| Crystal | Energy gap (eV) |
|---|---|
| CeFe4P12 | 0.13 |
| Ce4Se3O4 | 1.69 |
| CeBe13 | 0 |
| CeRu4P12 | 0.08 |
| cerium | 0 |
| Ce3Br(SiS4)2 | 2.82 |